Reported measurements

When Ag2Bi2S3Cl2 (P-1) is measured, the unit cell is 23.7 Å³ per atom.